Table 6. Band gap of some solids
Material	E_g (eV)
Ba0.4Sr0.6Nb2O6	3.35
Cu3NbS3.4Se0.6	2.44
NbS2	0
Nb5Sb4	0
Pb2Nb2Se4O15	3.15
NbMg2	0
NbRh	0
NbBe2	0
Nb5Ga3	0
Nb3As	0